| Crystal | $E_g$ (eV) |
|---|---|
| Ga0.85In0.15Se | 1.89 |
| Ga0.4In1.6Se3 | 2.04 |
| InMg₃ | 0 |
| Ga0.938In0.062As0.059Sb0.941 | 0.64 |
| La₄InSbS₉ | 2.07 |
| InSn | 0 |
| Ga0.2In0.8P | 1.54 |
| Ga1.4In0.6O3 | 3.98 |
| LiGa0.55In0.45Te2 | 1.84 |
| PrAg₂In | 0 |